Nb2Be17 is a metal, with no bandgap.

It takes around 1.72 eV to lift an electron across the bandgap of Cd0.9Be0.1Te.

The bandgap of KBe2BO3F2 is 8.43 eV.

The bandgap of Ba2YNbO6 is approximately 3.8 eV.